In the laboratory, Co0.9Zn0.1Fe2O4 (Fd-3m) shows a unit cell of a = 8.379 Å.

According to lab measurements, NH6SiC2OF3 (P21/c, 133 K) has a unit cell of 10.52 Å³ per atom.

According to lab measurements, Gd2O2S (P-3m1, powder) has a unit cell of c = 6.665 Å.

In the laboratory, CaBe2As2 (P-3m1, powder) shows a unit cell of a = 3.876 Å.

In the laboratory, C20H14N2O8 (P-1, 296 K) shows a unit cell of a = 10.261 Å, b = 12.294 Å, c = 3.775 Å.

In the laboratory, Ni0.91Fe0.09O (Fm-3m, film) shows a unit cell of a = 4.172 Å.

In the laboratory, SmFe10V2 (I4/mmm) shows a unit cell of a = 8.53 Å, c = 4.769 Å.

In the laboratory, NaC6O9NH10S (P-1, 296 K) shows a unit cell of 9.87 Å³ per atom.

In the laboratory, PrCrO3 (Pnma, powder, orthorhombic perovskite, Pbnm setting, 300 K) shows a unit cell of a = 5.453 Å, b = 5.479 Å, c = 7.718 Å.

According to lab measurements, Si (Fd-3m, diamond cubic, 300 K) has a unit cell of a = 5.431 Å.

In the laboratory, ThCuAsO (P4/nmm) shows a unit cell of a = 3.961 Å.

According to lab measurements, EuGeS3 (P-1) has a unit cell of b = 8.468 Å.

In the laboratory, Ni3S4 (Fd-3m) shows a unit cell of a = 9.457 Å, 15.10 Å³ per atom.

According to lab measurements, ZrB4H16 (P-43m, 100 K) has a unit cell of a = 5.839 Å, 9.48 Å³ per atom.

According to lab measurements, V1.2Cr0.8GaC (P63/mmc, 295 K) has a unit cell of a = 2.921 Å, c = 12.768 Å.

In the laboratory, Ag2PHO4 (P3112) shows a unit cell of a = 6.19 Å, c = 9.015 Å, 12.46 Å³ per atom.

According to lab measurements, ZrS2 (P-3m1) has a unit cell of a = 3.661 Å, c = 5.815 Å.

According to lab measurements, Ni3Se2 (R32) has a unit cell of a = 6.028 Å, c = 7.249 Å.

According to lab measurements, MgP2H16O10 (P42/nmc, 295 K) has a unit cell of a = 7.219 Å, c = 10.464 Å, 9.40 Å³ per atom.

According to lab measurements, Mn2BiO5 (Pbam) has a unit cell of a = 7.54 Å, b = 8.534 Å, c = 5.766 Å, 11.59 Å³ per atom.

In the laboratory, NiP2 (C2/c) shows a unit cell of 14.59 Å³ per atom.

In the laboratory, C12H5Cl5 (P-1, 296 K) shows a unit cell of 14.60 Å³ per atom.

According to lab measurements, C5H12Br3GaP (P-1, 120 K) has a unit cell of 13.21 Å³ per atom.

According to lab measurements, SmMn2Ge1.2Si0.8 (I4/mmm) has a unit cell of a = 4.016 Å, c = 10.727 Å.

In the laboratory, Ni3N (P6322, film) shows a unit cell of a = 4.66 Å, c = 4.3 Å.

In the laboratory, GdCd2 (P6/mmm, powder) shows a unit cell of a = 4.941 Å, c = 3.466 Å.

According to lab measurements, Ce3Ni2Sn7 (Cmmm) has a unit cell of a = 4.565 Å, b = 27.31 Å, c = 4.565 Å, 23.71 Å³ per atom.

In the laboratory, MgGa2O4 (Fd-3m) shows a unit cell of a = 8.282 Å.

According to lab measurements, LiH2ClO (Cmcm, 173 K) has a unit cell of a = 7.626 Å, b = 7.711 Å, c = 7.659 Å, 11.26 Å³ per atom.

According to lab measurements, TiCo3 (Pm-3m) has a unit cell of a = 3.614 Å, 11.80 Å³ per atom.

In the laboratory, Cs2MnSe2 (Ibam) shows a unit cell of a = 7.589 Å, b = 14.323 Å, c = 6.684 Å, 36.33 Å³ per atom.

In the laboratory, TePH15C6I2 (P21/c, 173 K) shows a unit cell of 12.88 Å³ per atom.